CoPS is known to have a band gap of 0.4 eV.

FePS ($E_g$ = 0.25 eV) is a narrow-gap material.

Ag₃PS₄ possesses a band gap of 2.43 eV.

It takes 2.01 eV to lift an electron across the band gap of Ag₆PS₅Cl.